RbAu(IO3)4 is known to have a band gap of 2.5 eV. LuI3 is a wide-gap material with a band gap of 4.2 eV. With a band gap of 2.71 eV, InI3 (P21/c) is a semiconductor. Cs2Au2I6 has a band gap of 1.31 eV. It takes around 2.4 eV to lift an electron across the band gap of SnI2. Cs2TiI6 exhibits a band gap of 1.02 eV. For RbI, $E_g$ = 6.1 eV. For CsIO2F2, $E_g$ = 4.5 eV. With a band gap of 1.63 eV, BiSI is a semiconductor. ZnI2 has a 4.75 eV band gap.